## Ba3Sr2Ta4O15 (P-3m1)
Experimental results
static permittivity: 34.3

## LiF (Fm-3m, 4.2 K)
Experimental results
static permittivity: 8.5

## KTa0.51Nb0.49O3 (P4mm, along c, 295 K)
Experimental results
static permittivity: 350

## Y3Al5O12 (Ia-3d, 300 K)
Experimental results
static permittivity: 10.6

## Sr2ZnSi2O7 (P-421m, polycrystal)
Experimental results
static permittivity: 8.4

## Nd2TiMgO6 (P21/c, polycrystal)
Experimental results
static permittivity: 25

## CdGeAs2 (I-42d)
Experimental results
static permittivity: 15.4

## MgO (Fm-3m, film)
Experimental results
static permittivity: 9.4